The band gap of Li2IrO3 (0.34 eV) is narrower than that of TbMn2O5 (1.4 eV).